gallium monophosphide (GaP)
Band-gap energy: 2.26 eV

Ca₂CdP₂
Band-gap energy: 1.98 eV

V₃PN
Band-gap energy: 0 eV

AsP
Band-gap energy: 0.23 eV

lithium orthophosphate
Band-gap energy: 8.0 eV

Ca₂Cu₆P₅
Band-gap energy: 0 eV

Cu₆PS₅Br
Band-gap energy: 2.2 eV

Li₃GaP₂
Band-gap energy: 2.18 eV

Pb₂Rh
Band-gap energy: 0 eV

Pb₁₉As₂₆S₅₈
Band-gap energy: 1.59 eV